Table 9. Band gap of some solids
Material	$E_g$ (eV)
PbFe₂Te₄	0.55
CaFeOS	1.43
Ba₂FeBiS₅	1.28
FeSi₄P₄	1.18
CdFe₂O₄	2.3
Ca₃Fe₂Cl₂O₅	2.08